[experimental] PrFeSi2 (Cmcm): unit cell = a = 4.103 Å, b = 17.04 Å, c = 4.016 Å, 17.55 Å³ per atom
[experimental] Cu2GeSe3 (Imm2, powder): unit cell = a = 3.954 Å, b = 11.863 Å
[experimental] NaAlTi3O8 (C2/m, powder, monoclinic tunnel structure, Al/Ti disordered on 4i): unit cell = a = 12.11 Å, b = 3.77 Å, c = 6.41 Å
[experimental] KGaCuF6 (P21/c): unit cell = 13.52 Å³ per atom
[experimental] CoBiPO5 (P21/c): unit cell = 12.66 Å³ per atom
[experimental] Hg3Cl2O2 (P21/c): unit cell = 19.73 Å³ per atom
[experimental] B5H9C3N2O10 (P21/c, 298 K): unit cell = 10.41 Å³ per atom
[experimental] EuMg2Bi2 (P-3m1, 173 K): unit cell = a = 4.772 Å, c = 7.837 Å, 30.90 Å³ per atom
[experimental] LiNb3O8 (P21/c): unit cell = 11.39 Å³ per atom
[experimental] ZnO (P63mc, powder, wurtzite (B4), 300 K): unit cell = a = 3.248 Å, c = 5.207 Å
[experimental] GaPt3Rh (Fm-3m): unit cell = a = 3.873 Å
[experimental] Ba2Mn(OH)6 (P21/c, 298 K): unit cell = b = 6.333 Å
[experimental] Ba2LiCu3O6 (Fmmm): unit cell = a = 8.219 Å, b = 11.52 Å, c = 14.284 Å, 14.09 Å³ per atom
[experimental] BaAg8S5 (P21/m): unit cell = 20.58 Å³ per atom
[experimental] ZrTe2 (P-3m1): unit cell = a = 3.945 Å, c = 6.624 Å
[experimental] Bi2Ru2O7 (Fd-3m, ceramic, pyrochlore): unit cell = a = 10.297 Å